Dy₄Ti(SeO)₄
Band-gap energy: 0.31 eV

H₂O
Band-gap energy: 7.4 eV

DyOBr
Band-gap energy: 5.41 eV

C₄H₄N₆O₅
Band-gap energy: 2.45 eV